How wide is the forbidden gap in K₂Au₄CdS₄? It's approximately 2.79 eV.

Another example is Zn0.33Cd0.67Se, with a forbidden gap of approximately 1.99 eV.

Cu₂CdGeSe₄ has a forbidden gap of 1.2 eV.

The forbidden gap of Pb0.1Cd0.9I2 is 2.96 eV.

The forbidden gap is 2.67 eV in CsCdTbSe₃, against 1.15 eV in Cd(InTe₂)₂.